Mn3WO6 (R3, polycrystal): Magnetisation per formula unit at 14 T and low temperature of Mn2FeWO6 (one Mn in three replaced by Fe), in the field-induced ferrimagnetic state; not saturated, and the zero-field state is antiferromagnetic | measured | value 3 muB per formula unit
ZnCo3N (Pm-3m, film, 2 K): Net remanent (zero-field, not saturation) moment per Co3ZnN formula unit at 2 K, in the canted antiferromagnetic or ferrimagnetic state that forms below about 25 K | measured | value 0.108 muB per formula unit
Y2Mn2O7 (Fd-3m, powder, 5 K): Saturation magnetisation of ferromagnetic Y2Mn2O7 per formula unit (two Mn atoms) at 5 K, in fields up to 2 T, where saturation may be incomplete | measured | value 5.3 muB per formula unit
Ba2FeMoO6 (Fm-3m, powder, 5 K): Saturation moment per formula unit at 5 K and 5 T of nearly fully rock-salt-ordered Ba2FeMoO6 with 1.5% Fe/Mo antisites (Fe occupancy 0.015 on the Mo site, by X-ray Rietveld refinement). This is the total moment, not a change; the authors ascribe the shortfall from the ideal 4 muB of perfect order to the antisites | measured | value 3.9 muB per formula unit
YCo4B (P6/mmm, 4.2 K): Saturation moment of ferromagnetic YCo4B (Co spins parallel) at 4.2 K, per formula unit of four Co atoms | measured | value 2.7 muB per formula unit
BaO2 (I4/mmm, powder, 5 K): Magnetization per formula unit at 5 K in a field of 5 T, with 32.5% of Ba replaced by K (not saturated: nearly linear in field, no long-range order) | measured | value 0.082 muB per formula unit
Sr2FeMoO6 (I4/m, film, 10 K): Plateau of the saturation moment per formula unit at 10 K in (001) Sr2FeMoO6 films from about 100 to 800 nm thick on SrTiO3 or LSAT; below about 100 nm (down to 35-40 nm) the moment falls as the film gets thinner | measured | value 2.3 muB per formula unit
TiCo2Sn (Fm-3m): Spontaneous ferromagnetic moment per formula unit: the ambient-pressure value, which is found to be independent of applied pressure up to 1.27 GPa (no change on compression) | measured | value 1.993 muB per formula unit
Cr2CoO4 (Fd-3m, powder, 30 K): Net magnetization per formula unit at 30 K in 5 T (ferrimagnetic, not fully saturated) of CoCr2O4 with 75% of the Co replaced by Mn, up from 0.21 muB undoped | measured | value 0.99 muB per formula unit
MnNiSb (F-43m, film): Saturation moment per formula unit of a Mn-rich NiMnSb film whose excess Mn is attributed to Mn-on-Ni antisites, lowered from about 4.0 muB in near-stoichiometric films; the amount (about 20% of Ni replaced by Mn) is inferred by comparison with earlier work, not analysed | measured | value 3.4 muB per formula unit